Experiment gives PbS (Fm-3m, load 0.98 N) a Vickers hardness of 0.73 GPa. Experiment gives Lu2SiO5 (C2/c, polycrystal) a Vickers hardness of 8.9 GPa. Experiment gives Ca(Al2Cu)4 (I4/mmm) a Vickers hardness of 5 GPa. Experiment gives Re7B3 (P63mc) a Vickers hardness of 16 GPa. Experiments find that MnO2H (P21/c, load 0.98 N) has a Vickers hardness of 7.2 GPa. Experiments find that B6O (R-3m) has a Vickers hardness of 35 GPa. Experiment gives CuBi2O4 (P4/ncc, load 0.245 N) a Vickers hardness of 2.9 GPa. Experiments find that Si3N4 (P31c, load 3 N) has a Vickers hardness of 31 GPa. Experiment gives Nb1.08Mn1.92 (P63/mmc, load 0.98 N) a Vickers hardness of 8.1 GPa. Experiments find that Ti2CS (P63/mmc, polycrystal) has a Vickers hardness of 8 GPa. Experiment gives GdB6 (Pm-3m) a Vickers hardness of 18 GPa. Experiments find that Ti1.015S2 (P-3m1, 98.1% dense, load 0.245 N) has a Vickers hardness of 1.2 GPa. Experiments find that Th (Fm-3m, polycrystal, load 98.07 N) has a Vickers hardness of 0.49 GPa. Experiment gives ZrB12 (Fm-3m) a Vickers hardness of 27 GPa. Experiments find that Cr2GeC (P63/mmc, polycrystal) has a Vickers hardness of 2.5 GPa. Experiment gives HfTaC1.88 (Fm-3m, 95.7% dense, load 9.81 N) a Vickers hardness of 20 GPa.